The conduction band of KTbSe₄ lies about 1.65 eV above its valence band.

Tb₂Mo₃Si₄ is a metallic conductor, and has no bandgap.